Table 4. Gap of some solids
Material	Eg (eV)
Pb5S2I6	1.8
Cs2SnI5.28Br0.72	1.29
RbAu(IO3)4	2.5
C5H6IN3O2	2.53
C8H22N2OBi2I8	1.91
LaOI	4.82
LaI2	0
CuTe2I	1.2
BaNbO(IO3)5	3.64
Hg3Te2I2	1.93